Some typical values of the gap are 0.8 eV for rhodium(III) sulfide, 0 eV for LuRh2, 1.9 eV for CuRhO2 and 0 eV for Cr3Rh.